Y2Ti2O5S2 has a band gap of 1.9 eV. PbO (tetragonal) ($E_g$ = 1.9 eV) is a semiconductor. Sr2CdTeO6 is a wide-gap material whose band gap is 3.8 eV. ZnMoO4 ($E_g$ = 3.22 eV) is a wide-gap material.